Consider RbTb₂CuSe₄, which has a bandgap of 1.62 eV. The bandgap in copper cadmium germanium sulfide (Cu₂CdGeS₄) amounts to about 2.05 eV. It takes 2.43 eV to lift an electron across the bandgap of Cu3NbS3.2Se0.8. NdCuTeO is characterized by a bandgap of approximately 2.26 eV. What is the bandgap of CuSnCrS₄? It is 0.9 eV. Another example is EuCu₂SnSe₄, with a bandgap of around 1.55 eV. Cu₂Ga₄Te₇ and Cu2.10Zn1.02Ge0.77Si0.20Se4 have bandgaps of 1.04 and 1.41 eV, respectively. For KCu₃S₂, Eg = 1.46 eV. Eg(CuTeCl) = 1.4 eV.